BiB2O4F has a 4.43 eV band gap.

What is the band gap of Y3Os8B6? It has none, as it is a metal.

BPS4 has a 3.3 eV band gap.

Ca3B6Rh8 has no band gap: it is a metal.

For Bi4B2O9, Eg = 3.02 eV.

VB2 has no band gap: it is a metal.

The conduction band of SnB2O3F2 lies around 5.1 eV above its valence band.

CuBS2 is a wide-gap material with a band gap of 3.61 eV.

Pd5B2 is a metal, with no band gap.

Eg(Zn4B6O12Se) = 4.42 eV.